Take the energy gap of sodium thiophosphate to be 4.05 eV. Lanthanum(III) phosphate (LaPO4)'s energy gap is 8.7 eV.